Manganese selenogallate (MnGa₂Se₄) has a wider bandgap (2.5 eV) than KMnCuTe₂ (0.95 eV). With a bandgap of 1.2 eV, BiMn₂O₅ is a semiconductor. The bandgap of Mn₂Al₃ is 0 eV, as it is metallic. Ni₂MnGa is metallic, so its bandgap is 0 eV. Take the bandgap of CaMnGe₂O₆ to be about 3.44 eV.